MnP4 (C2/c) possesses a bandgap of around 0.28 eV.

For Mg3Pb3TeP2O14, $E_g$ = 4.96 eV.

OsP2's bandgap is 1.2 eV.

How wide is the bandgap in GeP? It's 0.9 eV.

CoPS is a narrow-gap material with a bandgap of about 0.4 eV.

Take the bandgap of In3As2P to be 0.7 eV.